Yttrium(III) phosphide has a 1.0 eV gap.

Lithium cobalt(II) phosphate exhibits a gap of around 4.6 eV.

The accepted value for the gap of As0.72P0.28 is approximately 0.17 eV.

Take the gap of BaPS3 to be 4.3 eV.

For Rb4Pb(PSe4)2, Eg = 2.22 eV.

Rb2AgPS4 is a semiconductor. Its gap is approximately 2.6 eV.

The gap is 2.08 eV in CsPbPSe4, against 1.88 eV in KEuPSe4.

CeFe4P12 is known to have a gap of 0.13 eV.

Eg(Eu3In2P4) = 0.5 eV.